How wide is the band gap in SrCdSnS₄? It's 2.05 eV. Pb0.8Sn0.2S is a semiconductor with a band gap of 1.22 eV.